[measured] PbC2S2N2 (C2/c): unit cell = 18.62 Å³ per atom